Measurements on Mg2PH7O8 (P21/c, 293 K) yield a unit cell of 8.60 Å³ per atom. By experiment, one obtains for NaFePO4F (Pbcn, 293 K) a unit cell of a = 5.129 Å, b = 14.085 Å, c = 11.404 Å, 12.87 Å³ per atom. By experiment, one obtains for AlPO4 (P-43n, 20 K) a unit cell of a = 8.994 Å, 20.21 Å³ per atom. By experiment, one obtains for HfNbP (Pnma, powder) a unit cell of a = 6.85 Å, b = 3.524 Å, c = 8.301 Å.